Measurements on Al0.8Co6.32W0.88 (Pm-3m, 5 K) yield a bulk modulus of 205 GPa. By experiment, one obtains for SrO (Fm-3m, powder) a bulk modulus of 91 GPa. Measurements on CoCrFeAl (Im-3m, disordered bcc, ferromagnetic, 300 K) yield a bulk modulus of 179 GPa. By experiment, one obtains for Ti3Si0.5Ge0.5C2 (P63/mmc, 300 K) a bulk modulus of 169 GPa.